Some typical values of the band gap are 0.89 eV for Cu0.55Ag0.4InTe2, 1.8 eV for InSb2S4Cl, 8.2 eV for InF3 and 2.8 eV for In2O3.